Cs4MnSb2Cl12's band gap is around 2.98 eV.

The band gap in CdCl2 amounts to 6.4 eV.